{"formula": "SiNi (Pnma, polycrystal): Kraut-Kennedy coefficient C (±0.2) of MnP-type NiSi in Tm = T0[1 + C(V0 − V)/V0], fitted to melting points measured up to about 12 GPa with T0 fixed at 1275 K and V from the room-temperature equation of state; positive means that the melting point rises with compression", "source": "experimental", "value [1]": 3.5}
{"formula": "Al4C3 (R-3m, powder, 295 K): Pressure derivative of the bulk modulus, dB/dP at zero pressure (positive means stiffening under compression), from a Birch fit to quasi-hydrostatic pressure-volume data up to 6 GPa at room temperature, with B0 = 130 GPa; uncertainty 0.9", "source": "experimental", "value [1]": 4.6}
{"formula": "Sb (R-3m): Positional parameter z of Sb at site 6c (0,0,z), hexagonal axes, under a hydrostatic pressure of 1.5 GPa; the value itself, with 0.25 the simple cubic limit", "source": "experimental", "value [1]": 0.2358}
{"formula": "C (Fd-3m): Pressure derivative of diamond's bulk modulus at zero pressure, K0' = dK/dP (positive: stiffens under compression), from a Vinet fit to measured volume against pressure with K0 fixed at 444.5 GPa and V0 = 5.6693 cubic angstroms per atom; uncertainty 0.15 (95% confidence)", "source": "experimental", "value [1]": 4.18}
{"formula": "BeTe (F-43m): Volume of compressed zinc-blende BeTe at its pressure-induced transition to the NiAs structure, as a fraction of the zero-pressure volume (Vt/V0)", "source": "experimental", "value [1]": 0.715}
{"formula": "SmMnO3 (Pnma, powder, orthorhombic perovskite, 300 K): B0' at room pressure, Murnaghan fit", "source": "experimental", "value [1]": 4.6}
{"formula": "Ir2P (Fm-3m, powder, cubic anti-fluorite (CaF2-type), 300 K): B0' from third-order Birch-Murnaghan fit", "source": "experimental", "value [1]": 6.4}
{"formula": "MoTe2 (P21/m, 1T' monoclinic): B' from 4th order Birch-Murnaghan fit, 0 to 8.4 GPa", "source": "experimental", "value [1]": 15}